Manganese aluminium boride has a band gap of 0 eV. It is a metal. For CePtAl3, the band gap is zero. AgAlSnSe4 has a band gap of approximately 1.85 eV. FeGa2.724Al0.276 (E_g = 0.42 eV) is a narrow-gap material. YbCuAl is a metal, with no band gap. AgTlS2 is a semiconductor. Its band gap is 1.1 eV. What is the band gap of Rb2Ag2GeSe4? It is around 1.83 eV. Silver thioarsenite (Ag3AsS3)'s band gap is 2.0 eV. AgAlP2Se6's band gap is approximately 2.42 eV. CdAg has a band gap of 0 eV. It is a metal.